Measured properties

compound	value (measured) [times lower]
CdSe (P63mc): Factor by which the measured thermal conductivity of Cd1-xMgxSe single crystals falls as the Mg fraction x on the Cd site rises from 0 to about 0.40 (conductivity of CdSe divided by that of the alloy; a rounded figure)	3
ScN (Fm-3m, film, 300 K): Factor by which the total thermal conductivity (lattice plus electrons) at 300 K falls when 13% of the Sc in an epitaxial ScN film is replaced by Nb: undoped film divided by Sc0.87Nb0.13N film (about 11 down to 2.2 W/(m K))	5